Values from experiment

Measurements on ZnPdF6 (R-3) yield a unit cell of c = 13.69 Å. By experiment, one obtains for NdHTe (P-6m2) a unit cell of a = 4.116 Å. Measurements on ZrS2 (P-3m1, powder, 1T trigonal (phase I)) yield a unit cell of c = 5.833 Å. Measurements on Eu3B2Pt7 (R-3m, 293 K) yield a unit cell of a = 5.548 Å, c = 22.896 Å, 16.95 Å³ per atom. By experiment, one obtains for K2SrCdSb2 (Pmc21) a unit cell of a = 4.932 Å, b = 9.81 Å, c = 8.191 Å. Measurements on C19H18 (P-1, 90 K) yield a unit cell of 9.43 Å³ per atom. Measurements on CSNOF5 (P-1) yield a unit cell of 13.44 Å³ per atom. By experiment, one obtains for YbMgNi4 (F-43m) a unit cell of a = 7.045 Å.